What is the forbidden gap of La(CoB)2? It has none, as it is a metal.

How wide is the forbidden gap in Ba3LaNb3O12? It's about 4.07 eV.

LaIrSi3 has a forbidden gap of 0 eV. It is a metal.

With a forbidden gap of about 5.3 eV, LaBr3 is an insulator.